Os4Al13 has a gap of 0 eV. It is a metal. What is the gap of NpOs2? It has none, as it is a metal. OsSiZr is a metallic conductor, and has no gap. For OsNb, the gap is zero. Osmium diphosphide (OsP2)'s gap is 1.2 eV. La2IOs2 is a metallic conductor, and has no gap. The gap in osmium disulfide amounts to approximately 2.0 eV. NaOsO3 is a narrow-gap material whose gap is 0.1 eV. B2LuOs has no gap: it is a metal. Consider Gd3WO6Cl3, which has a gap of about 3.65 eV.